The band gap is 3.36 eV for CBTi, 2.1 eV for Ce2TeO2, 0 eV for OV3Zr3, 3.82 eV for SrLa4Ti4O15, 1.1 eV for lutetium manganite (LuMnO3) and 2.4 eV for cerium(III) oxide.